Another example is Er2Ti2S2O5, with a band gap of approximately 1.94 eV. Barium zirconate is characterized by a band gap of 5.3 eV. The band gap in nickel aluminum oxide (NiAl2O4) amounts to 3.34 eV. For Sr2GeGa2S6O, the band gap is around 3.15 eV. The valence and conduction bands of samarium niobate (SmNbO4) are separated by approximately 4.95 eV. Europium(II) orthosilicate (Eu2SiO4) has a 2.5 eV band gap. The accepted value for the band gap of LuGG is 5.53 eV. Eg(sodium tantalate (NaTaO3)) = 4.0 eV. With a band gap of 2.1 eV, strontium tantalum oxynitride is a semiconductor. The accepted value for the band gap of argentous oxide (Ag2O) is about 1.2 eV.